Gap
- CdSiO3: 5.1 eV
- BaTaO2N: 1.8 eV
- Cs2HgSe2(H2O)2: 2.4 eV
- Sr2PbO4: 1.75 eV